For EuIr₄In₂Ge₄, the band gap is 0.26 eV.

How wide is the band gap in CdGaInS₄? It's 2.58 eV.

For Cs₂InP₂S₇, the band gap is 3.24 eV.

The accepted value for the band gap of CuInSe₂ is around 1.02 eV.